Table 3. Band gap of some solids
Material	E_g (eV)
CaAs3	0.17
As3Pd5	0
magnesium silicon arsenide	1.83
rhodium diarsenide	1.15
scandium arsenide	0
niobium monoarsenide	0